ErPd2Si2 (I4/mmm, powder, tetragonal ThCr2Si2-type, 300 K) by measurement -> unit cell a = 4.099 Å, c = 9.876 Å
B5H9N (Pnma) by measurement -> unit cell a = 18.118 Å, b = 7.376 Å, c = 7.223 Å, 8.04 Å³ per atom